The forbidden gap is 1.75 eV for CuBi2O4, 0.95 eV for AgBiSeO, 0 eV for CaBi3, 2.24 eV for Bi4Cl3IO4, 0 eV for Bi2Ir2O7, 1.79 eV for BiOI, 2.85 eV for Bi2O3 (α), 0.2 eV for PbBi4Te7, 0.36 eV for Bi1.1Sb0.9Te2S and 0 eV for Bi2Pb.